Reported measurements

CdTe (F-43m, film): Slope of the MnTe-like LO phonon frequency with Mn fraction x in Cd1-xMnxTe, for x from 0.10 to 0.63 (positive: the mode stiffens as Mn is added) by measurement -> value 31 cm-1 per unit x